## Mg2V2O7 (P-1, relative to liquid VOCl₃, as a mean over sites at −639 and −494 ppm, for V)
Lab-measured results
NMR chemical shift: -566 ppm

## CaO (Fm-3m, relative to aqueous CaCl₂, for Ca)
Lab-measured results
NMR chemical shift: 136 ppm